Fe2B2O5
Energy gap: 3.6 eV

FeVO4
Energy gap: 2.1 eV

Fe5Si3
Energy gap: 0 eV

CdFe2O4
Energy gap: 2.3 eV

FeB
Energy gap: 0 eV

CaFeSeO (Pnma)
Energy gap: 1.83 eV